Table 2. Band-gap energy of some solids
Material	$E_g$ (eV)
YAl₃(BO₃)₄	7.5
B₆P	3.3
SrB₆	1.0
Cd₁₂Ge₁₇B₈O₅₈	4.27